Laboratory data

formula, source, value [cm-1/kbar]
"SiO2 (P42/mnm, powder, 295 K): Initial pressure slope of the frequency of stishovite's lowest Eu infrared mode (470 cm-1 at 1 atm), from a quadratic fit up to 360 kbar; positive means it stiffens under compression", experimental, 0.25